| Crystal | $E_g$ (eV) |
|---|---|
| copper(I) thiocyanate (CuSCN) | 3.5 |
| lanthanum copper oxytelluride | 2.31 |
| RbCuZrS3 | 1.44 |
| Cu2BaGeSe4 | 1.88 |
| CsCuCe2S6 | 2.0 |
| CuGa3Se5 | 1.82 |